| Crystal | Band gap (eV) |
|---|---|
| BiYWO₆ | 2.71 |
| ferric iodate | 2.1 |